The band gap in CsCuPSe3 amounts to 2.44 eV. Take the band gap of Cs2AgBr2I to be 3.53 eV. Cs2MgGe3Se8 ($E_g$ = 2.04 eV) is a semiconductor. Cs2Au2Br6 exhibits a band gap of 1.6 eV. Cs3Sb's band gap is approximately 1.6 eV. Cs2Sn0.25Ti0.75Br6 is a semiconductor whose band gap is approximately 1.81 eV.